Sr₂FeNbO₆
Band gap: 2.06 eV

SrSnO₃
Band gap: 4.16 eV

SrIr₂
Band gap: 0 eV

Sr(ZnSb)₂
Band gap: 0.27 eV

SrY₂S₄
Band gap: 3.1 eV

Sr₃BiN
Band gap: 0.89 eV